The band-gap energy is 2.83 eV for Cd0.5Ca0.5O, 0 eV for Ag5Cd8, 3.48 eV for Cd(SbO3)2 and 3.26 eV for Li2CdSnS4.